composition, source, value [1e-12 m2/N]
"Ba(BO2)2 (R3c, at 632.8 nm, 295 K): Stress-birefringence coefficient pi*23 = pi13 n_o^3 - pi33 n_e^3 = -2 d(n_o - n_e)/d(sigma_3), for uniaxial stress along [0001] and light along the in-plane X2 axis, at 632.8 nm and room temperature. Tensile stress is positive, so tension along c increases n_o - n_e", experimental, -5.6